CaLiAu is a metal ($E_g$ = 0 eV).

It takes 4.15 eV to lift an electron across the bandgap of Li3GaN2.

With a bandgap of 3.87 eV, Li3VO4 is a wide-gap material.

Li3Sb (hexagonal) possesses a bandgap of around 1.0 eV.

Consider LiLuF4, which has a bandgap of approximately 11.0 eV.

LiMn2O4's bandgap is about 1.2 eV.